- AlPO4 (P3221): elastic constant C14 (measured) -13 GPa
- AlPO4 (P3221): elastic constant C14 (measured) -12 GPa
- Cr2O3 (R-3c): elastic constant C14 (measured) -19 GPa
- Se (P3121): elastic constant C14 (measured) 6.9 GPa
- Bi (R-3m, 290 K): elastic constant C14 (measured) 7.3 GPa